The conduction band of PbS0.5Se0.5 lies 0.33 eV above its valence band. With a band gap of approximately 1.7 eV, Ba2PbO4 is a semiconductor.